What is the band gap of Cu0.65Ga0.615Ge0.375S2? It is 2.36 eV.

GaAs0.5Sb0.5 possesses a band gap of about 0.81 eV.